Li2SrSnS4 is known to have a bandgap of 3.1 eV.

The valence and conduction bands of Li2HgSnSe4 are separated by 1.93 eV.

With a bandgap of approximately 3.3 eV, LiMgN is a wide-gap material.

It takes around 1.28 eV to lift an electron across the bandgap of Li2MnSn3S8.